CaGa₂S₄
Band gap: 4.2 eV

LaBiSSeO
Band gap: 0.5 eV